Measured properties

| compound | standard entropy [J/(mol K)], measured |
|---|---|
| AlH3 (R-3c, 298.15 K) | 30.62 |
| MnCO3 (R-3c, 298.15 K) | 98 |
| CuCl (F-43m, 298.15 K) | 86.2 |
| Bi (R-3m, 298.15 K) | 56.7 |